How wide is the bandgap in lanthanum orthovanadate (LaVO4)? It's 3.5 eV.

Consider Zn0.51Ga0.49N0.49O0.51, which has a bandgap of 2.65 eV.

PbFe0.5Nb0.5O3 is a semiconductor. Its bandgap is 2.67 eV.

Al8Fe4Np has no bandgap: it is a metal.

NpRh3 is a metal, with no bandgap.

NpNiSi2 is a metallic conductor, and has no bandgap.

Neptunium (Np) has no bandgap: it is a metal.

Ca2NiOsO6 has a bandgap of approximately 0.33 eV.

It takes 3.89 eV to lift an electron across the bandgap of Li0.062Ni0.938O.

Ni3Sn4 is a metal ($E_g$ = 0 eV).